The band gap is 3.95 eV for La3Ga5.5Nb0.5O14, 2.39 eV for CrNbO4, 3.12 eV for NbAgSe2O7 and 3.41 eV for Pb3MgNb2O9.